The bandgap of IrNb is 0 eV, as it is metallic.

Take the bandgap of PbBi2Nb2O9 to be around 2.88 eV.

Nb4Sn is a metal, with no bandgap.

LiBi4Nb3O14 is a semiconductor with a bandgap of 3.0 eV.

ZrNb6 is a metal (Eg = 0 eV).

Nb2Se3 is a metal, with no bandgap.

BaNbO(IO3)5 exhibits a bandgap of 3.64 eV.

The bandgap of NbO2F is 3.2 eV.

Consider Pb3MgNb2O9, which has a bandgap of 3.41 eV.

Nb3Te4 is a metal, with no bandgap.